Measurements on CaCu1.7As2 (I4/mmm, calorimetric) yield a Debye temperature of 303 K.

By experiment, one obtains for YNiC2 (Cm, polycrystal, calorimetric) a Debye temperature of 620 K.

By experiment, one obtains for EuO (Fm-3m, elastic, 78 K) a Debye temperature of 350 K.

By experiment, one obtains for Y3Fe5O12 (Ia-3d, elastic) a Debye temperature of 560 K.

Measurements on TaV2 (Fd-3m, polycrystal, elastic) yield a Debye temperature of 295 K.

Measurements on Ba0.89Ir4P12 (Im-3, ceramic, filled skutterudite, calorimetric) yield a Debye temperature of 368 K.

Measurements on Ta0.1Mo0.9B2 (P6/mmm, calorimetric) yield a Debye temperature of 850 K.

Measurements on ZnSe (F-43m, calorimetric) yield a Debye temperature of 271 K.